Band gap
- lithium barium fluoride (LiBaF3): 9.8 eV
- Ba2ZnCu2(SeO)2: 2.22 eV